Rh2S3 possesses a band gap of around 0.8 eV.

Ce2RhIn8 is a metal, with no band gap.

The band gap of GdRh3C is 0 eV, as it is metallic.

What is the band gap of Sr3B6Rh8? It has none, as it is a metal.

CeRhSn2 has no band gap: it is a metal.

RhBi2 has a band gap of 0 eV. It is a metal.

RhV3 has no band gap: it is a metal.

Rh is metallic, so its band gap is 0 eV.

The band gap of LaRhIn5 is 0 eV, as it is metallic.

Rh4Sc5Si10 is a metal, with no band gap.